Values from experiment

ErVO4 (I41/a) was studied experimentally, and its unit cell equals a = 5.003 Å.
As measured, C8H8N4S (P-1) is found to have a unit cell of 10.16 Å³ per atom.
CdH2SeO5 (P21/c) was studied experimentally, and its unit cell equals 11.59 Å³ per atom.
LaAl3Au (I4mm, 295 K) was studied experimentally, and its unit cell equals a = 4.366 Å.
As measured, C5H3ClNS (P-1, 153 K) is found to have a unit cell of 12.72 Å³ per atom.
As measured, YCu (Pnma) is found to have a unit cell of a = 7.094 Å.
As measured, LaNiC2 (Amm2, powder, orthorhombic Amm2) is found to have a unit cell of a = 3.96 Å, b = 4.564 Å, c = 6.203 Å.
As measured, DyNiAl3 (Pnma, polycrystal) is found to have a unit cell of a = 8.133 Å.